| Crystal | Band-gap energy (eV) |
|---|---|
| UGa₃ | 0 |
| Ga0.8In1.2Se3 | 2.19 |
| Cu0.635Ga0.62Ge0.375S2 | 2.29 |
| Cu₂Ga₄Te₇ | 1.04 |